Take the band gap of Rb3Na(MoO4)2 to be around 4.84 eV. CeTi2O6 is a semiconductor whose band gap is 2.7 eV.